V5O9 (E_g = 0.2 eV) is a narrow-gap material.

What is the forbidden gap of NpPt3? It has none, as it is a metal.

NpIr2 is a metallic conductor, and has no forbidden gap.

What is the forbidden gap of NpSn3? It has none, as it is a metal.

The forbidden gap of NpAl2 is 0 eV, as it is metallic.

NpOs2 is a metal, with no forbidden gap.

CoNi2S4 is metallic, so its forbidden gap is 0 eV.

What is the forbidden gap of NiO? It is 3.85 eV.

LaNi2Ge2 has no forbidden gap: it is a metal.

BiNi is metallic, so its forbidden gap is 0 eV.